CuBi(WO4)2
Bandgap: 1.8 eV

CuNi(CN)4
Bandgap: 2.7 eV